GaSb (F-43m) | measured | Knoop hardness 4.4 GPa
Al2O3 (R-3c) | measured | Knoop hardness 22 GPa